| compound | value [nm], measured |
|---|---|
| LiNbO3 (R3c, 295 K): Wavelength of the centre of the higher-energy of two broad absorption bands that Ru doping (0.003 to 0.015 wt% Ru) adds below the absorption edge of congruent LiNbO3, at room temperature (approximate) | 370 |
| LaGaO3 (R-3c, powder): Peak wavelength of the 4A2 to 4T2 excitation band of trace Mn4+ (about 0.001%) on the Ga site in rhombohedral LaGaO3, above the 420 K transition; an internal d-d transition of the dopant, not the band gap (511 nm in the orthorhombic phase) | 520 |
| WS2 (P63/mmc, film, 1 layer): Redshift of the photoluminescence peak of monolayer WS2 on doping with about 11.5 at% Er (EDX), relative to undoped monolayers grown the same way; positive means a longer wavelength | 7.9 |
| CaO (Fm-3m, film): Out-of-plane (222) plane spacing (cubic a divided by sqrt 12) of a rock-salt film with 25% of the Ca replaced by Mg; it shrinks from the database value of 0.1389 nm for pure CaO | 0.134 |
| SrTiO3 (Pm-3m): Centre wavelength of the sub-gap absorption band that appears when hydride replaces oxygen in SrTiO3, assigned to Ti3+ to Ti4+ intervalence charge transfer through the H- ligand; hydride content dilute (below 1H NMR detection) and not quantified | 585 |
| CaF2 (Fm-3m): Wavelength of the longer-wavelength (lower-energy) of the two main absorption bands that lead doping adds inside the band gap of CaF2; the authors attribute it, with a 'presumably', to lead centres (Pb amount not stated in the abstract) | 202 |
| SrNbO3 (Pnma, film): Film thickness at and below which pseudocubic (001) SrNbO3 films on LSAT stop being metallic: films of 4.0 nm or less are insulating or bad metals from 2 to 300 K, and thicker ones are metallic. The authors ascribe this to more disorder and fewer carriers; no gap was measured | 4 |
| CaS (Fm-3m, powder, 15 K): Peak wavelength of the blue photoluminescence band that the authors attribute to sulfur vacancies in undoped CaS (prompt emission in the first 50 ns after 266 nm excitation, at 15 K; vacancies confirmed by EPR, amount not given) | 420 |
| AgBr (Fm-3m): Peak wavelength of a sub-band-gap emission band of sulfide-doped AgBr at low temperature, assigned to triplet excitons, one of them bound to a complex of substitutional S2- and an interstitial silver ion | 596 |
| LiNbO3 (R3c): Wavelength of the UV absorption edge (where absorption reaches 20 cm-1) of near-stoichiometric LiTaO3 (all Nb replaced by Ta) | 263.5 |
| LiNbO3 (R3c, 295 K): Wavelength of the centre of the lower-energy of two broad absorption bands that Ru doping (0.003 to 0.015 wt% Ru) adds below the absorption edge of congruent LiNbO3, at room temperature (approximate) | 530 |
| LiNbO3 (R3c): Wavelength of the UV absorption edge (absorption coefficient 20 cm-1) of near-stoichiometric LiNbO3 at the highest Zr content studied, 0.715 mol% in the crystal. The edge moves steadily to longer wavelength (lower energy), from 304.2 nm to 305.4 nm, as Zr rises over crystals with 0.085 to 0.715 mol%: a redshift of about 2 nm per mol% Zr | 305.4 |